$E_g$(GdPdBi) = 0.08 eV. The conduction band of Bi12TiO20 lies about 3.1 eV above its valence band. AgBi(PS3)2 is characterized by a band gap of around 1.7 eV. $E_g$(YbV2BiO8) = 2.6 eV. With a band gap of approximately 2.0 eV, bismuth tetroxide (BiO2) is a semiconductor. BiPd2 is a metal ($E_g$ = 0 eV).